The band gap is 5.3 eV for Gd2O3, 0 eV for GdSi2, 4.6 eV for Gd2SO2 and 5.96 eV for Gd3Ga3Al2O12.